The gap of Cu3Pd is 0 eV, as it is metallic. The gap of Cu2Lu is 0 eV, as it is metallic. The gap of K3Cu3Th2S7 is around 2.49 eV. CuH3C4IN is known to have a gap of approximately 2.28 eV.